Measured properties

## NiAsS (P213): Mean bond length from Ni to the As site in natural P2₁3 gersdorffite in which S occupies about 18% of the As sites (S-on-As antisites), averaged over the As and S atoms on that site (±0.003 Å). The Ni–S bond to the regular S site in the same crystal is 2.338 Å
Experimental results
value: 2.409 Å

## CdS (P63mc, film, 2 K): Wavelength of the lowest (type II, band-to-band excitonic) photoluminescence peak at 2 K of a wurtzite (0001) CdS/CdSe superlattice with 7 Å of CdS and 7 Å of CdSe per period (about 2 planes each); it corresponds to about 1.82 eV, and a longer wavelength means a smaller gap
Experimental results
value: 6800 Å